Going from calcium indium sulfide (CaIn₂S₄) to CsCa₂Nb₃O₁₀, the forbidden gap rises from 1.98 eV to 3.65 eV.

The valence and conduction bands of CaAs₃ are separated by 0.17 eV.

Ca₅As₂(NH)₂ is a semiconductor whose forbidden gap is approximately 2.01 eV.